The band gap is 3.73 eV for AlSnBO4, 3.52 eV for Sr3GeOSe4, 2.05 eV for Bi2CrO6, 4.3 eV for lead(II) selenate, 2.95 eV for Pb3Nb4O13 and 1.5 eV for bismuth iron chromium oxide (Bi2FeCrO6).